How wide is the bandgap in Na₂CuSbS₃? It's approximately 1.8 eV.

Cs₃Sb₂Cl₉ has a 3.0 eV bandgap.

Sn₂SbSe₂I₃ ($E_g$ = 1.22 eV) is a semiconductor.

The bandgap of PdSb is 0 eV, as it is metallic.

ErPdSb is a narrow-gap material. Its bandgap is 0.28 eV.

How wide is the bandgap in Cs3(Sb0.43Bi0.57)2Br9? It's 2.11 eV.